The accepted value for the bandgap of IrAs2 is 1.0 eV.

Another example is AgAsS2, with a bandgap of around 2.08 eV.

The bandgap of Tl3AsSe3 (1.3 eV) is narrower than that of SmZnAsO (1.9 eV).

RhAsSb has a bandgap of 0.4 eV.

Take the bandgap of As to be 0.3 eV.

The accepted value for the bandgap of Ba2As1.25Bi0.75Se5 is approximately 1.37 eV.

Ba2As2Se5 is known to have a bandgap of 1.45 eV.

CrAsRh is a metal, with no bandgap.

TiAs is metallic, so its bandgap is 0 eV.